LaSn3
Energy gap: 0 eV

LaCd3P3
Energy gap: 0.73 eV

La4Ti3O12
Energy gap: 3.9 eV

LaPt
Energy gap: 0 eV

La3Rh4Sn13
Energy gap: 0 eV

ZnLa2Se4
Energy gap: 1.86 eV

La2MoO6
Energy gap: 3.65 eV

LaNi
Energy gap: 0 eV

Ir3La7
Energy gap: 0 eV

SrLaCuS3
Energy gap: 1.86 eV